Experimental results

Sb2S3 (Pnma): Approximate As content at which the two long cell axes of stibnite (Sb1-xAsx)2S3 become equal; As lengthens the shorter of the two (Pnma c) and shortens the longer (Pnma a) and the chain axis (Pnma b) | measured | value 25 mol% As